Take the band gap of FeVO4 to be 2.1 eV. FeNiSb6 is a narrow-gap material. Its band gap is approximately 0.16 eV. SmFeO3 is known to have a band gap of 2.06 eV. What is the band gap of YbFe4P12? It has none, as it is a metal. The band gap of FeAs2 is 0.2 eV. FeNi2Se4 has no band gap: it is a metal. FeSi2 (Eg = 0.85 eV) is a semiconductor. For Lu(FeGe)2, the band gap is zero. What is the band gap of Fe2SiSe4? It is approximately 0.66 eV. Fe2Mo3O8 exhibits a band gap of 1.0 eV.